Reported measurements

## Al2O3 (R-3c): Substitutional fraction of Pb implanted into sapphire at a dose of 1e14 ions/cm2 (approximate); the Pb atoms lie almost on lattice sites along the Al rows
Measured results
value: 80 % of implanted Pb atoms